The band gap in Ba1.9Eu0.1MgSi2O7 amounts to 6.89 eV.

For ThIrSi, the band gap is zero.

CuBaSiTe₃ possesses a band gap of around 1.65 eV.

LaRhSi is a metal, with no band gap.

CeRuSiH is a metal (Eg = 0 eV).

Consider Cu1.93Zn0.98Si1.03Se4, which has a band gap of 2.22 eV.